U2RhIn8 has no bandgap: it is a metal. For NpRh3, the bandgap is zero. Zr4Rh2O is metallic, so its bandgap is 0 eV. Rh3Y is a metal (Eg = 0 eV). RhP2 exhibits a bandgap of 1.0 eV. Rh3Si5Y2 is metallic, so its bandgap is 0 eV.